Table 9. Band gap of some solids
Material	$E_g$ (eV)
RbHfCuSe3	1.2
Ag2BaGeSe4	1.57
NaYbSe2	1.9
Pb0.94Sn0.06Se0.94Te0.06	0.16